composition, source, value [cal/g]
"BeO (P42/mnm): Enthalpy of the transition from wurtzite (alpha) BeO to tetragonal P42/mnm (beta) BeO at about 2107 degC, H(beta) minus H(alpha); positive means the wurtzite form lies lower (uncertainty 10 cal/g)", lab-measured, 56